Lithium thiogallate is a wide-gap material with a band gap of approximately 4.15 eV.

Li2Ga2GeS6 (E_g = 3.51 eV) is a wide-gap material.

Take the band gap of InPS4 to be around 3.44 eV.

How wide is the band gap in tin(IV) sulfide (SnS2)? It's approximately 2.2 eV.